The forbidden gap is 3.5 eV in cadmium gallium oxide, against 0.23 eV in Cd0.2995Hg0.7005Te. For Cd0.9Be0.1Te, the forbidden gap is approximately 1.72 eV. It takes around 0.75 eV to lift an electron across the forbidden gap of CeCd3P3. What is the forbidden gap of Cd2Re2O7? It has none, as it is a metal. CdSnSCl2 (Eg = 2.87 eV) is a semiconductor. With a forbidden gap of 1.95 eV, CdIn2Se2S2 is a semiconductor. The conduction band of SrCdGeSe4 lies approximately 1.9 eV above its valence band. For cadmium tin arsenide, the forbidden gap is around 0.26 eV. CsCdDySe3 is a semiconductor with a forbidden gap of 2.57 eV.